The band gap is 4.4 eV for Rb₂Ba(MoO₄)₂, 0 eV for Mo₅Si₃, 2.7 eV for Bi₂MoO₆, 0 eV for HoMo₆Se₈, 0 eV for HoMo₆S₈ and 0 eV for Mo₃Ge.